Copper germanium sulphide is a semiconductor with an energy gap of approximately 1.59 eV. With an energy gap of around 2.5 eV, EuCdGeS4 is a semiconductor.